Cs2SnCl2.97Br3.03
Band gap: 3.59 eV

KBr
Band gap: 7.4 eV

AgBr
Band gap: 2.6 eV

CdSnSBr₂
Band gap: 2.72 eV

MgBr₂
Band gap: 8.2 eV

PbBr₂
Band gap: 4.23 eV

BiSeBr
Band gap: 1.5 eV

Te₂Br
Band gap: 0.6 eV

CuTeBr
Band gap: 1.4 eV

La₃AsS₅Br₂
Band gap: 2.83 eV